## MgO (Fm-3m, 300 K)
Lab-measured results
unit cell: a = 4.21 Å, 9.3 Å³ per atom

## SrAlF5 (I4)
Lab-measured results
unit cell: a = 14.09 Å, c = 7.62 Å, 13.5 Å³ per atom